Sb2Te2.4S0.6 (R-3m, 298 K) by measurement -> standard entropy 229 J/(mol K)